Measured properties

In the laboratory, KNaLaNbO5 (P4/nmm) shows a unit cell of a = 5.814 Å, c = 8.28 Å, 15.55 Å³ per atom.
In the laboratory, Mn2PO4F (C2/c) shows a unit cell of 11.56 Å³ per atom.
In the laboratory, PuS (Fm-3m) shows a unit cell of a = 5.536 Å, 21.21 Å³ per atom.
In the laboratory, Gd2CoAl4Si2 (I4/mmm, powder, 295 K) shows a unit cell of a = 4.11 Å, c = 19.415 Å.
In the laboratory, Gd2O3 (Ia-3, powder) shows a unit cell of a = 10.8 Å.
In the laboratory, ZrCuH8C2NCl6 (P21/c, 293 K) shows a unit cell of 15.15 Å³ per atom.
In the laboratory, KSb4F13 (I4/m) shows a unit cell of a = 9.636 Å, c = 6.365 Å, 16.42 Å³ per atom.
In the laboratory, CaZn2As2H8O12 (Pc) shows a unit cell of 10.87 Å³ per atom.
According to lab measurements, SrLuCuS3 (Cmcm, 298 K) has a unit cell of a = 3.911 Å, b = 12.95 Å, c = 10.021 Å, 21.15 Å³ per atom.
In the laboratory, Er2Ni1.78In (P4/mbm, 1.6 K) shows a unit cell of a = 7.3 Å, c = 3.591 Å.
According to lab measurements, Li2In2GeSe6 (Cc, 296 K) has a unit cell of a = 12.723 Å, b = 7.453 Å, c = 12.67 Å.
In the laboratory, Ti3NiS6 (P-31c) shows a unit cell of a = 5.88 Å, c = 11.32 Å, 16.95 Å³ per atom.
According to lab measurements, CaCoSi (P4/nmm) has a unit cell of a = 3.977 Å, c = 7.089 Å.
In the laboratory, Ba2YCu3O7 (Pmmm) shows a unit cell of a = 3.813 Å, b = 3.881 Å, c = 11.633 Å, 13.24 Å³ per atom.
In the laboratory, LaAgIn (Imm2) shows a unit cell of a = 4.9 Å, b = 7.679 Å, c = 8.375 Å.
According to lab measurements, Cs2TeCl6 (Fm-3m, film) has a unit cell of a = 10.46 Å.